Take the energy gap of PMN (Pb3MgNb2O9) to be 3.41 eV. Pb5Sb4S11 exhibits an energy gap of 1.32 eV. The energy gap in Pb0.94Ge0.06Se amounts to about 0.28 eV. The accepted value for the energy gap of Pb2TiOF(SeO3)2Cl is 3.34 eV. Another example is plumbous iodide (PbI2), with an energy gap of 2.32 eV. For Sr1.3Pb0.7GeSe4, Eg = 1.65 eV.